Tl0.8In0.8Sn0.2Se2 ($E_g$ = 1.79 eV) is a semiconductor.

Gd4O4Se3's band gap is about 1.46 eV.

Tl2Hg3Se4 is a semiconductor. Its band gap is 1.57 eV.

With a band gap of about 1.06 eV, CuSbPbS1.5Se1.5 is a semiconductor.